Reported measurements

Experiments find that SrFeO2.979 (Pm-3m) has a unit cell of a = 3.853 Å.

Experiment gives TaNi3 (Pmmn) a unit cell of a = 4.25 Å, b = 5.114 Å, c = 4.542 Å, 12.34 Å³ per atom.

Experiments find that Fe2.72Si0.28O4 (Fd-3m) has a unit cell of a = 8.374 Å.

Experiment gives SbTeSe2F6 (P212121) a unit cell of a = 8.748 Å, b = 12.117 Å, c = 15.772 Å, 20.90 Å³ per atom.

Experiments find that SmCuAs2 (P4/nmm, powder) has a unit cell of a = 3.944 Å.

Experiments find that Pb0.63Sn0.37Te (Fm-3m) has a unit cell of a = 6.412 Å.

Experiment gives UTiNb2O10 (Fddd) a unit cell of a = 7.28 Å, b = 12.62 Å, c = 16.02 Å, 13.14 Å³ per atom.

Experiment gives AuSe (C2/m) a unit cell of 23.02 Å³ per atom.

Experiments find that CsPbBr3 (Pnma, powder, orthorhombic perovskite, Pbnm setting, 300 K) has a unit cell of a = 8.206 Å, b = 8.258 Å, c = 11.757 Å.

Experiment gives GeBi2Te4 (R-3m, 295 K) a unit cell of a = 4.326 Å, c = 41.336 Å.

Experiments find that Li4ZrF8 (Pnma, 293 K) has a unit cell of a = 9.581 Å, b = 9.611 Å, c = 5.663 Å, 10.03 Å³ per atom.

Experiments find that KSb(PO4)2 (R-3) has a unit cell of a = 4.762 Å, c = 25.409 Å.

Experiments find that Nd0.6Gd0.4AlO3 (Pnma, 295 K) has a unit cell of c = 5.3 Å.

Experiments find that CuH6C6N2O4 (C2/c, 295 K) has a unit cell of 10.01 Å³ per atom.

Experiment gives S (Fddd, 293 K) a unit cell of a = 10.495 Å, b = 12.788 Å, c = 24.943 Å, 26.15 Å³ per atom.

Experiment gives La2I5 (P21/m, 293 K) a unit cell of 39.52 Å³ per atom.